Cesium magnesium chloride's bandgap is approximately 8.5 eV. The valence and conduction bands of CsBa2GeS4Cl are separated by about 3.33 eV. What is the bandgap of Cs2Sn2Br3I3? It is about 1.56 eV. The accepted value for the bandgap of Cs3AuP2Se8 is 2.24 eV. The conduction band of Cs4PbCl6 lies approximately 4.37 eV above its valence band. Cs2Au2I6 has a 1.31 eV bandgap.